With a band gap of 2.8 eV, Dy3GaS6 is a semiconductor. RbSnAsS5 is a semiconductor. Its band gap is 2.07 eV. The band gap in K3GeS3(OH)(H2O) amounts to about 3.7 eV. CdEr2S4 is known to have a band gap of 1.8 eV. SnC2(SN)2 (E_g = 3.37 eV) is a wide-gap material. With a band gap of 2.84 eV, digallium trisulfide is a semiconductor. The band gap is 4.1 eV in Sr3GeOS4, against 1.49 eV in GeS0.79Se0.21. Another example is Li2ZnSnS4, with a band gap of 2.87 eV. Na2SrSiS4 is a wide-gap material with a band gap of 3.87 eV.